Band-gap energy
- UPt₂Sn: 0 eV
- Pb0.8Sn0.2S: 1.22 eV